Reported measurements

Researchers measured Ca(Co0.65Ir0.35)1.90As2 (I4/mmm, collapsed-tetragonal ThCr2Si2 type, 300 K) and found that its unit cell is a = 4.03 Å, c = 10.33 Å.